formula & method & unit cell \\
\hline
C18H16CoN6O2S2 (P-1, 173 K) & experiment & 10.66 Å³ per atom \\
LuPo (Fm-3m) & experiment & a = 6.159 Å, 29.20 Å³ per atom \\
Cu0.25Mn0.75SeO3 (Pnma, 295 K) & experiment & a = 6.069 Å, b = 7.83 Å, c = 5.154 Å \\
CePtPb (P-62m) & experiment & a = 7.74 Å, c = 4.13 Å \\
C6H6BrN (P21/m, 120 K) & experiment & a = 6.189 Å, b = 6.614 Å, c = 7.835 Å \\
YNiAl (P-62m) & experiment & c = 3.833 Å \\
KGaH4 (Pnma) & experiment & a = 8.987 Å, b = 5.613 Å, c = 7.262 Å, 15.26 Å³ per atom \\
CuH9C4SCl (P21/c, 137 K) & experiment & 9.74 Å³ per atom \\